With a band gap of approximately 1.44 eV, RbCuZrS3 is a semiconductor.

CuSe3Br is a semiconductor whose band gap is 2.0 eV.

La2CuSbS5's band gap is about 2.06 eV.

Cu2BaSnSe3S is a semiconductor with a band gap of about 1.55 eV.

Cu3Pd is metallic, so its band gap is 0 eV.

The valence and conduction bands of SrCuSF are separated by approximately 3.1 eV.

Consider CuGaSnSe4, which has a band gap of approximately 1.42 eV.

Consider CuAlS2, which has a band gap of 3.5 eV.

Take the band gap of ScCuCa0.01O2 to be 3.91 eV.

Al2Cu is a metallic conductor, and has no band gap.